Experimental results

In the laboratory, Sm1.3Sb1.7O4Cl (P4/mmm) shows a unit cell of a = 3.922 Å, c = 8.924 Å. In the laboratory, LiVO2 (Fm-3m) shows a unit cell of a = 4.116 Å. According to lab measurements, CeLuO3 (Pnma, powder) has a unit cell of a = 5.997 Å, c = 5.793 Å. In the laboratory, PrZr3F15 (R3m, 293 K) shows a unit cell of a = 12.316 Å, c = 6.115 Å, 14.09 Å³ per atom. According to lab measurements, ErAl2Pt5 (I4/mmm, polycrystal) has a unit cell of a = 4.064 Å, c = 14.933 Å. According to lab measurements, TlPO3 (P21/c, powder) has a unit cell of a = 6.328 Å. In the laboratory, FePH6CNO5 (P21/c, 293 K) shows a unit cell of 8.52 Å³ per atom. According to lab measurements, FeNiAs4 (Pnnm) has a unit cell of a = 5.138 Å, b = 5.92 Å, c = 3.108 Å. According to lab measurements, Fe2B2O5 (P-1) has a unit cell of a = 3.231 Å, b = 6.157 Å, c = 9.355 Å. In the laboratory, PbSeO3 (P21/c) shows a unit cell of 15.87 Å³ per atom. According to lab measurements, Pd1.01Te0.59Pb0.40 (P63/mmc) has a unit cell of a = 4.155 Å, c = 5.69 Å. In the laboratory, Sr2MgAl3 (P63/mmc, 293 K) shows a unit cell of a = 6.37 Å, c = 10.14 Å, 29.69 Å³ per atom. In the laboratory, SrBi2O6 (P-31m) shows a unit cell of a = 5.541 Å, c = 5.34 Å, 15.77 Å³ per atom. According to lab measurements, CaAuGa (Pnma) has a unit cell of a = 7.282 Å, b = 4.542 Å, c = 7.733 Å. In the laboratory, C7H6CuN5 (P21, 298 K) shows a unit cell of 10.66 Å³ per atom. According to lab measurements, Gd2Pb2O7 (Fd-3m) has a unit cell of a = 10.729 Å. In the laboratory, CeNi4Mn (F-43m, powder, cubic MgCu4Sn-type, 300 K) shows a unit cell of a = 6.988 Å. According to lab measurements, CsFe2Sb2 (I4/mmm) has a unit cell of a = 4.074 Å, c = 14.838 Å, 24.62 Å³ per atom. According to lab measurements, C14H12CoN2O10 (P-1, 293 K) has a unit cell of 9.77 Å³ per atom. According to lab measurements, Mo3Al2C (P4132, filled beta-Mn structure, cubic, 300 K) has a unit cell of a = 6.866 Å. According to lab measurements, RbMgCl3 (P63/mmc) has a unit cell of a = 7.095 Å, c = 17.578 Å, 25.54 Å³ per atom. According to lab measurements, BH3NF3 (Pbca) has a unit cell of a = 8.005 Å, b = 9.243 Å, c = 8.073 Å, 9.33 Å³ per atom. According to lab measurements, PrCuO2 (R-3m) has a unit cell of a = 3.75 Å, c = 17.09 Å, 17.34 Å³ per atom. In the laboratory, HPbC2SN3 (Pbca, 296 K) shows a unit cell of a = 8.483 Å, b = 13.029 Å, c = 8.858 Å, 15.30 Å³ per atom.